Reported measurements

Q: What refractive index has been measured for CuSO4 (Pnma, at 589 nm, greatest principal value)?
A: 1.739.

Q: What refractive index has been measured for ZnO (P63mc, at 2000 nm, in the basal plane)?
A: 1.9197.

Task: give the experimental result for BaMg(CO3)2 (R-3c, at 589 nm, along c, 298 K).
Answer: refractive index 1.519

Task: give the experimental result for TiO2 (P42/mnm, at 546 nm, in the basal plane, 293 K).
Answer: refractive index 2.652

Q: What refractive index has been measured for TiO2 (P42/mnm, at 600 nm, along c)?
A: 2.89.

Q: What refractive index has been measured for NiO (Fm-3m, at 671 nm)?
A: 2.37.